The band gap of Ba3Si6O12N2 is 5.25 eV. What is the band gap of Ga0.999Eu0.001N? It is 3.39 eV. With a band gap of 3.3 eV, lithium magnesium nitride is a wide-gap material. Sr3SbN is a semiconductor whose band gap is approximately 1.15 eV.